Cs₂NaYI₆
Forbidden gap: 3.65 eV

NaAl(MoO₄)₂
Forbidden gap: 4.5 eV

NaYbO₂
Forbidden gap: 4.5 eV

Na₂Te₃Mo₃O₁₆
Forbidden gap: 2.95 eV

NaIn₅S₈
Forbidden gap: 2.4 eV

BiNa
Forbidden gap: 0 eV

NaInS1.5Se0.5
Forbidden gap: 2.89 eV

Na(FeSb₃)₄
Forbidden gap: 0 eV

Na₂ZnSn₂S₆
Forbidden gap: 2.71 eV

sodium
Forbidden gap: 0 eV